| Material | Band gap (eV) |
|---|---|
| lanthanum manganite (LaMnO3) | 1.1 |
| (Al0.17Ga0.83)2O3 | 4.98 |
| Sn0.97Ni0.03O2 | 3.76 |
| Ba3Sc2Cu2Se2O5 | 3.09 |
| CaLa4Ti4O15 | 3.79 |
| CsPbCO3F | 4.15 |